BaBrI exhibits a bandgap of 5.58 eV. RbSn2Br5 is a wide-gap material whose bandgap is approximately 3.08 eV.